Measured properties

composition, source, value [mK per % of tensor shear strain]
"Sr2RuO4 (I4/mmm): Upper limit (a null result, not a measured slope) on the size of the linear change, up or down, of the superconducting transition temperature (about 1.5 K) with small static shear strain eps_zx between [100] and [001]. No change was detected for either sign of shear. The strain is the tensor component, half the change of the right angle, so 1% is 0.02 rad", measured, 6